Laboratory data

Q: What unit cell has been measured for Tb2O3 (I213)?
A: a = 10.72 Å, 15.4 Å³ per atom.

Q: What unit cell has been measured for Ni0.496Pt0.504 (Fm-3m)?
A: a = 3.76 Å.

Task: give the experimental result for C11H9N3O (P-1, 297 K).
Answer: unit cell 10.9 Å³ per atom

Q: What unit cell has been measured for RbPb2Br5 (I4/mcm)?
A: a = 8.41 Å, c = 14.5 Å, 32.0 Å³ per atom.

Q: What unit cell has been measured for C14H10NO2 (C2/c, 123 K)?
A: 9.5 Å³ per atom.

Task: give the experimental result for Cr3AsN (I4/mcm).
Answer: unit cell a = 5.36 Å, c = 8.07 Å, 11.6 Å³ per atom

Task: give the experimental result for Rb3Li2GaMo4O16 (I-42d, 296 K).
Answer: unit cell a = 11.86 Å, c = 11.89 Å, 16.1 Å³ per atom

Task: give the experimental result for RbCaF3 (Pm-3m).
Answer: unit cell a = 4.46 Å

Task: give the experimental result for YNi3Ga2 (P6/mmm).
Answer: unit cell a = 8.68 Å, c = 4.13 Å

Task: give the experimental result for C5H4ON4ICl (P21/c, 125 K).
Answer: unit cell 12.8 Å³ per atom

Task: give the experimental result for BaSi2 (Pnma).
Answer: unit cell a = 8.92 Å, b = 6.75 Å, c = 11.57 Å, 29.0 Å³ per atom

Q: What unit cell has been measured for Na8Ga4.94Si41.06 (Pm-3n, type-I clathrate, 300 K)?
A: a = 10.3 Å.

Task: give the experimental result for SmAlGa (P6/mmm).
Answer: unit cell a = 4.45 Å, c = 3.76 Å

Q: What unit cell has been measured for Ti0.5Hf0.5 (P63/mmc)?
A: a = 3.1 Å, c = 4.9 Å.

Q: What unit cell has been measured for NaB6Cl6 (Pa-3, 295 K)?
A: a = 12.56 Å, 19.0 Å³ per atom.

Task: give the experimental result for Hg3AsS4Br (P63mc, 293 K).
Answer: unit cell a = 7.44 Å, c = 9.35 Å

Q: What unit cell has been measured for Sr2CoCu2S2O2 (I4/mmm)?
A: a = 3.99 Å, c = 17.72 Å, 15.7 Å³ per atom.

Task: give the experimental result for CsFeF4 (I-4c2, powder).
Answer: unit cell a = 12.49 Å, c = 13.27 Å

Task: give the experimental result for Ca3CoRhO6 (R-3c).
Answer: unit cell a = 9.2 Å, c = 10.73 Å

Task: give the experimental result for SrSi (Cmcm).
Answer: unit cell a = 4.83 Å, b = 11.34 Å, c = 4.05 Å

Q: What unit cell has been measured for Ba(FeSb3)4 (Im-3, powder)?
A: a = 9.2 Å.

Q: What unit cell has been measured for RhSi (P213)?
A: a = 4.69 Å.

Task: give the experimental result for In0.66Pd0.906Au0.434 (Pm-3m).
Answer: unit cell a = 3.22 Å

Task: give the experimental result for Mg2NCl (R-3m, powder).
Answer: unit cell a = 3.3 Å, c = 17.86 Å

Task: give the experimental result for H7C3N (P21/c, 170 K).
Answer: unit cell 8.6 Å³ per atom

Task: give the experimental result for Sr2CrOsO6 (R-3, powder, 5 K).
Answer: unit cell a = 5.52 Å, c = 13.44 Å

Task: give the experimental result for Mn5As3ClO12 (P63/m, 296 K).
Answer: unit cell a = 9.88 Å, c = 6.22 Å, 12.5 Å³ per atom

Q: What unit cell has been measured for BaTm2NiO5 (Immm)?
A: a = 3.75 Å, b = 5.72 Å, c = 11.25 Å, 13.4 Å³ per atom.

Q: What unit cell has been measured for C32H44N2O6 (P-1, 295 K)?
A: a = 5.26 Å, b = 10.96 Å, c = 13.79 Å.

Task: give the experimental result for C14H8N (C2/c, 190 K).
Answer: unit cell 10.4 Å³ per atom

Task: give the experimental result for Cr2CdS4 (Fd-3m).
Answer: unit cell a = 10.22 Å, 19.0 Å³ per atom

Q: What unit cell has been measured for Ca6FeN5 (P63/mcm)?
A: a = 6.24 Å, c = 12.33 Å.